Take the bandgap of Ca₃Ti₂O₇ to be about 3.94 eV.

TiB₂ has no bandgap: it is a metal.

For Sr₃Ti₂O₇, $E_g$ = 3.2 eV.

The valence and conduction bands of BaLa₂Ti₃O₁₀ are separated by 3.33 eV.